Cs3(Sb0.43Bi0.57)2Br9's bandgap is 2.11 eV. The accepted value for the bandgap of Cu6PS5Br is around 2.2 eV.